Na₂MgPb is a metal, with no band gap. The band gap in MgTiO₃ amounts to 3.7 eV.